KSb and HgSb4S8 have band gaps of 0.9 and 1.68 eV, respectively. Ce3Pt3Sb4 is a narrow-gap material whose band gap is 0.08 eV. For FeNiSb6, E_g = 0.16 eV. What is the band gap of Ba2As1.25Sb0.75S5? It is approximately 1.82 eV. The band gap of AlSb is 1.6 eV.